Ba0.999Eu0.001ClI
Bandgap: 6.26 eV

CsPb2Cl1.77Br3.23
Bandgap: 3.91 eV

Hg4BiS2Cl5
Bandgap: 2.52 eV

CsPb2Cl3.57Br1.43
Bandgap: 4.1 eV

CsPb2Cl5
Bandgap: 4.27 eV

bismuth telluride chloride
Bandgap: 0.7 eV

nickel chloride
Bandgap: 4.7 eV

cadmium chloride
Bandgap: 6.4 eV

Bi4ClI3O4
Bandgap: 1.81 eV

La3WO6Cl3
Bandgap: 3.84 eV